Na3InP2's gap is 1.37 eV.

Ba5In4Bi5 has no gap: it is a metal.

The gap in InCuSnS4 amounts to 1.52 eV.

$E_g$(AgInGeSe4) = 1.58 eV.

The gap of Pt3In2 is 0 eV, as it is metallic.

Take the gap of LiIn2CuSe4 to be around 1.5 eV.

Indium arsenide (InAs) ($E_g$ = 0.36 eV) is a narrow-gap material.

Cu0.75Ag0.2InTe2 has a 0.93 eV gap.

Ce3In is a metallic conductor, and has no gap.

InCuSeS has a gap of approximately 1.2 eV.